$E_g$(potassium nickel trifluoride) = 6.2 eV. CsNiI3 exhibits an energy gap of 1.47 eV. The valence and conduction bands of U3Ni3Sb4 are separated by 0.27 eV. How wide is the energy gap in Sr2Ni0.6Zn0.4TeO6? It's 3.8 eV. The energy gap in NiC2(SN)2 amounts to 2.5 eV. What is the energy gap of nickel monoarsenide (NiAs)? It has none, as it is a metal. The energy gap of nickelous fluoride is 9.0 eV. U3Ni3Sn4 is a metallic conductor, and has no energy gap. What is the energy gap of VNi2Al? It has none, as it is a metal. Another example is caesium nickel chloride (CsNiCl3), with an energy gap of 3.51 eV.